| Crystal | Eg (eV) |
|---|---|
| Sr₂ScO₃CuSe | 2.95 |
| CuIn₅S₈ | 1.3 |
| KHfCuSe₃ | 1.3 |
| DyVO₄ | 3.72 |
| DyV₂BiO₈ | 2.66 |
| DyMo₆S₈ | 0 |
| Dy₃GaS₆ | 2.8 |
| DyNbO₄ | 4.93 |
| DyCrO₃ | 3.28 |
| Dy₄Ti(SeO)₄ | 0.31 |